The band gap of PbTl2 is 0 eV, as it is metallic. The conduction band of Tl4PbTe3 lies approximately 0.19 eV above its valence band. Pb2GeSe4 possesses a band gap of 1.42 eV. Consider Pb0.97Sn0.03Se, which has a band gap of around 0.24 eV. MoRuP has no band gap: it is a metal. OsP2 is characterized by a band gap of approximately 1.2 eV.